It takes approximately 1.4 eV to lift an electron across the bandgap of MoWS₄.

Tl₂Mo₆Se₆ is metallic, so its bandgap is 0 eV.